How wide is the band gap in Tl2Mn2O7? It's 1.6 eV. For TlV6S8, the band gap is zero. TlFeTe2 (Eg = 0.42 eV) is a narrow-gap material. For Tl3TaS4, the band gap is 2.6 eV. Tl2HgGeSe4 is a semiconductor. Its band gap is around 1.28 eV. TlGaS2 exhibits a band gap of about 2.45 eV.